The band gap in CdSc2S4 amounts to about 2.3 eV.

The conduction band of Cd(LuS2)2 lies around 2.5 eV above its valence band.

Hg0.316Cd0.684Se is a semiconductor with a band gap of around 1.03 eV.

For CdSe0.4Te0.6, the band gap is 1.4 eV.

Cadmium tin phosphide (CdSnP2) is a semiconductor. Its band gap is 1.17 eV.

Na6CdS4 is known to have a band gap of about 2.92 eV.